Table 6. Band gap of some solids
Material	Eg (eV)
AlPO₄	8.1
Rb₃Ti₃P₅O₂₀	3.54